Take the band gap of Sr₂GeSe₄ to be 2.0 eV.

The band gap in Pb₂GeS₄ amounts to approximately 2.29 eV.

GeRh is a metal ($E_g$ = 0 eV).

Ge(BiTe₂)₂ possesses a band gap of 0.2 eV.